Going from Tb4Ti(SeO)4 to magnesium selenide, the bandgap rises from 0.33 eV to 4.05 eV. With a bandgap of about 4.77 eV, CsH3(SeO3)2 is a wide-gap material. With a bandgap of around 2.67 eV, CsCdTbSe3 is a semiconductor. Eg(Pb0.6Ge0.4Se) = 0.4 eV. The bandgap in Ga0.2In1.8Se3 amounts to 1.98 eV.